How wide is the band gap in Cs3Bi2Br4.48Cl4.52? It's 2.78 eV.

What is the band gap of TlBr? It is 2.68 eV.